The energy gap is 2.6 eV for In2O3(ZnO)3, 4.5 eV for NaYbO2, 4.2 eV for Ba2ScSbO6, 2.05 eV for ferric niobate (FeNbO4), 2.31 eV for AgAl0.2Ga0.8O2 and 4.43 eV for barium molybdate (BaMoO4).